Experimental results

## As2O5 (P212121, 298.15 K)
Experimental results
standard entropy: 105.4 J/(mol K)

## Ag7AsSe6 (P213, 298 K)
Experimental results
standard entropy: 637 J/(mol K)

## NaCl (Fm-3m, 298.15 K)
Experimental results
standard entropy: 72.1 J/(mol K)

## SrSiO3 (C2/c, 298.15 K)
Experimental results
standard entropy: 96.7 J/(mol K)

## CuO (C2/c, 298.15 K)
Experimental results
standard entropy: 42.6 J/(mol K)

## Ho2O3 (Ia-3, 298.15 K)
Experimental results
standard entropy: 158.2 J/(mol K)

## PbSe (Fm-3m, 298.15 K)
Experimental results
standard entropy: 102.5 J/(mol K)

## Ag2MoO4 (Fd-3m, 298.15 K)
Experimental results
standard entropy: 219.9 J/(mol K)

## Na2WO4 (Fd-3m, 298.15 K)
Experimental results
standard entropy: 161.1 J/(mol K)

## Zn2SiO4 (R-3, 298.15 K)
Experimental results
standard entropy: 131.4 J/(mol K)

## ZrCl4 (P2/c, 298.15 K)
Experimental results
standard entropy: 181.6 J/(mol K)

## CuI (F-43m, 298.15 K)
Experimental results
standard entropy: 96.7 J/(mol K)